LuH2 has no band gap: it is a metal. Consider C14H8S2, which has a band gap of approximately 3.25 eV. What is the band gap of C22H14 (P-1)? It is about 1.78 eV. For NH4H2PO4, the band gap is approximately 6.8 eV.